How wide is the bandgap in SrGeO3 (Pm-3m)? It's 2.7 eV. Sr2GaSbO6 has a 3.83 eV bandgap. Sr2Si5N8 (Eg = 4.68 eV) is a wide-gap material. SrLa2Ti3O10 possesses a bandgap of around 3.14 eV. Sr(SbO3)2's bandgap is around 5.0 eV. The valence and conduction bands of SrCdSnSe4 are separated by 1.54 eV. Sr2ZnO2Cl2 is a wide-gap material. Its bandgap is 3.66 eV. With a bandgap of about 4.4 eV, SrTa2O6 (orthorhombic) is a wide-gap material. Eg(Sr2Sb2Se3O2) = 1.72 eV. SrPd2As2 is metallic, so its bandgap is 0 eV.